Laboratory data

As measured, C18H12N4 (P-1, 295 K) is found to have a unit cell of a = 6.389 Å, b = 7.608 Å, c = 8.311 Å.
V2CdO6 (C2/m) was studied experimentally, and its unit cell equals 12.01 Å³ per atom.
As measured, Ca3Ru2O7 (Cmc21, 295 K) is found to have a unit cell of b = 5.372 Å.
Ba3Cu2Cl2O4 (Pmma) was studied experimentally, and its unit cell equals a = 6.553 Å, b = 6 Å, c = 10.563 Å, 18.88 Å³ per atom.
La0.85Y0.15H3 (Fm-3m) was studied experimentally, and its unit cell equals a = 5.593 Å.
As measured, SrPdGe3 (I4mm, powder) is found to have a unit cell of a = 4.468 Å.
SnS2 (P63mc, 4-layer polytype) was studied experimentally, and its unit cell equals a = 3.647 Å, c = 11.811 Å.
As measured, LuZnCuAs2 (P-3m1) is found to have a unit cell of a = 4.071 Å.
As measured, Fe0.75Mg0.25Sb2O4 (P42/mbc, 300 K) is found to have a unit cell of a = 8.569 Å, c = 5.915 Å.
As measured, Na1.99Sr1.01CdSb2 (Pmc21, 170 K) is found to have a unit cell of b = 9.051 Å.
LiF (Fm-3m, 300 K) was studied experimentally, and its unit cell equals a = 4.03 Å.
As measured, Cu6SnWS8 (F-43m, polycrystal) is found to have a unit cell of a = 10.818 Å.
ZnAu (Pm-3m) was studied experimentally, and its unit cell equals a = 3.14 Å, 15.48 Å³ per atom.
As measured, SrSn2As2 (R-3m, powder, 295 K) is found to have a unit cell of a = 4.201 Å, c = 26.715 Å.
As measured, LaFeSi (P4/nmm, powder, tetragonal layered 111-type) is found to have a unit cell of a = 4.11 Å, c = 7.16 Å.
As measured, LiCdCoF6 (P-31c, powder) is found to have a unit cell of a = 5.086 Å.
LiNd2HO3 (Immm, powder, 298 K) was studied experimentally, and its unit cell equals a = 3.485 Å, b = 3.684 Å, c = 12.644 Å.
As measured, TaNO (P21/c) is found to have a unit cell of 10.66 Å³ per atom.
H5C6NO3 (P21/c, 293 K) was studied experimentally, and its unit cell equals 9.73 Å³ per atom.
As measured, K2SiF6 (Fm-3m) is found to have a unit cell of a = 8.134 Å.
As measured, CeVO3 (Pnma) is found to have a unit cell of a = 5.538 Å, b = 7.786 Å, c = 5.504 Å, 11.87 Å³ per atom.
Y2Ir2O7 (Fd-3m, polycrystal, 295 K) was studied experimentally, and its unit cell equals a = 10.176 Å.
As measured, LaCu3Cr4O12 (Im-3, powder, 5 K) is found to have a unit cell of a = 7.311 Å.
As measured, Cs2CdI4 (P21/m) is found to have a unit cell of 48.51 Å³ per atom.
KH2C4N3O (P21/c, 298 K) was studied experimentally, and its unit cell equals 13.88 Å³ per atom.
As measured, EuPb3 (Pm-3m) is found to have a unit cell of a = 4.918 Å, 29.74 Å³ per atom.
As measured, Lu2Si2O7 (P43212, 293 K) is found to have a unit cell of a = 6.562 Å, c = 11.954 Å, 11.70 Å³ per atom.
Ca4Si2O7F2 (P21/c, 300 K) was studied experimentally, and its unit cell equals 13.60 Å³ per atom.
As measured, CuH10C4N2O4 (C2/m, 293 K) is found to have a unit cell of 8.67 Å³ per atom.
Lu4Zr3O12 (R-3) was studied experimentally, and its unit cell equals a = 9.636 Å, c = 8.99 Å.
C6H4O4N4S (P21/c, 293 K) was studied experimentally, and its unit cell equals 11.97 Å³ per atom.
As measured, C4HCl2KO4 (P1, 170 K) is found to have a unit cell of 14.36 Å³ per atom.